| composition | value [Å], lab-measured |
|---|---|
| In (I4/mmm, powder, 78 K): Basal edge a of the face-centred tetragonal cell (√2 times the I4/mmm a) of indium with 5 at.% Bi at 78 K; c/a rises with Bi content (1.10666 here) | 4.5512 |
| Nb (Im-3m): Bowing coefficient C in the fit a = 3.1460 Å + 0.1192 Å·x + C·x² to measured lattice parameters of bcc Mo(1-x)Nb(x), x being the Nb atom fraction from 0 to 1; positive means that the alloys' lattice parameter lies below Vegard's line, by C·x(1-x) | 0.0373 |
| NiAsS (P213): Mean bond length from Ni to the As site in natural P2₁3 gersdorffite in which S occupies about 18% of the As sites (S-on-As antisites), averaged over the As and S atoms on that site (±0.003 Å). The Ni–S bond to the regular S site in the same crystal is 2.338 Å | 2.409 |
| RuO2 (P42/mnm, nanostructure): Mean Ru-O bond length in rutile RuO2 nanoparticles doped with 0.1 Si per Ru (nominal), up from 1.96 Å in undoped commercial RuO2; the authors place the Si at interstitial sites, bonded to O, and not on O sites | 1.98 |
| TiSe2 (P-3m1, 110 K): In-plane lattice constant a of 1T-TiSe2 under 3.12 GPa of hydrostatic pressure at 110 K, down from 3.5395 Å at 0 GPa and 300 K (the drop includes thermal contraction) | 3.4763 |
| CaF2 (Fm-3m): Approximate distance of an off-centre Ni+ ion (monovalent, not Ni2+) from the plane of its four nearest fluorine neighbours, in the tetragonal centre of X-irradiated Ni-doped CaF2 | 0.37 |
| CdS (P63mc, film, 2 K): Wavelength of the lowest (type II, band-to-band excitonic) photoluminescence peak at 2 K of a wurtzite (0001) CdS/CdSe superlattice with 15 Å of CdS and 15 Å of CdSe per period (4 to 5 planes each); it corresponds to about 1.77 eV, a longer wavelength means a smaller gap, and the peak moves by up to 0.1 eV with excitation power | 7000 |
| Ta4GaSe8 (F-43m): Metal-metal distance within the tetrahedral cluster when all Ta is replaced by Nb (GaNb4Se8), up from 3.015 Å in GaTa4Se8 | 3.051 |